Rh is a metallic conductor, and has no band gap. The band gap of LuRh2 is 0 eV, as it is metallic. Another example is BiRhO3, with a band gap of 1.3 eV. RhZr is metallic, so its band gap is 0 eV. CeRhSn has a band gap of 0 eV. It is a metal. How wide is the band gap in RhAs2? It's 1.15 eV.